Take the band gap of ZrI₂ to be approximately 0.1 eV.

Ag₃SI (β) is characterized by a band gap of around 1.11 eV.

The conduction band of Cs₂TeBr₄I₂ lies around 1.73 eV above its valence band.

The valence and conduction bands of Tm(IO₃)₃ are separated by around 4.1 eV.